Experimental results

composition	unit cell (lab-measured)
KClO4 (Pnma, 120 K)	a = 8.768 Å, b = 5.624 Å, c = 7.204 Å, 14.80 Å³ per atom
CuAs7PS7Cl (P21/c, 123 K)	a = 9.531 Å, b = 13.201 Å, c = 13.563 Å
SiPd2 (P-62m)	a = 6.496 Å, c = 3.433 Å, 13.94 Å³ per atom
NdH2ClO2 (P21/m, 141 K)	12.51 Å³ per atom
SrTiO3 (Pm-3m, powder)	a = 3.904 Å
ThSi (Pnma)	a = 7.88 Å, b = 4.15 Å, c = 5.89 Å, 24.08 Å³ per atom
NaCaIrH6 (F-43m, powder)	a = 7.23 Å
TmAl2 (Fd-3m)	a = 7.776 Å
C9H9N (P-1, 200 K)	9.76 Å³ per atom
PrCu0.52In1.48 (P63/mmc)	a = 4.802 Å, c = 7.592 Å
CH2O2N6 (Pna21, 173 K)	a = 9.855 Å, b = 8.082 Å, c = 6.059 Å, 10.97 Å³ per atom
Mg3Cr2Si3O12 (Ia-3d, powder, garnet, cubic)	a = 11.596 Å
CaWO4 (I41/a, 298 K)	a = 5.245 Å, c = 11.381 Å, 13.04 Å³ per atom
Co3O4 (Fd-3m, 301 K)	a = 8.082 Å, 9.43 Å³ per atom
Er3Al3NiGe2 (P-62m, 295 K)	a = 6.836 Å, c = 4.148 Å, 18.65 Å³ per atom
RbSF5 (Pnma)	a = 9.903 Å, b = 6.141 Å, c = 7.761 Å, 16.86 Å³ per atom
BaZnSbF (P4/nmm, powder, 295 K)	c = 9.818 Å
BaSi7P10 (P1)	a = 6.154 Å, b = 8.042 Å, c = 8.14 Å
InGaO3 (P63/mmc)	a = 3.31 Å, c = 12.039 Å, 11.42 Å³ per atom
Sr2LiLaTi4O12 (Pm-3m)	a = 3.893 Å
CaSi2B2O8 (Pnma, 298 K)	a = 8.037 Å, b = 7.722 Å, c = 8.757 Å, 10.45 Å³ per atom
NiCO3 (R-3c)	a = 4.598 Å, c = 14.723 Å, 8.98 Å³ per atom
ScBrO (Pmmn)	a = 3.551 Å, b = 3.954 Å, c = 8.7 Å
C12H4F4I2O2 (P-1, 296 K)	a = 5.778 Å, b = 6.354 Å, c = 10.013 Å